CuBi(WO4)2's gap is 1.8 eV. Copper selenophosphate (Cu3PSe4) has a 1.35 eV gap.